| Compound | Forbidden gap (eV) |
|---|---|
| Er(FeGe)2 | 0 |
| LaFe4Sb12 | 0 |
| iron disilicide | 0.85 |
| diiron boride | 0 |
| FeGa2.634Al0.366 | 0.4 |
| FeCo | 0 |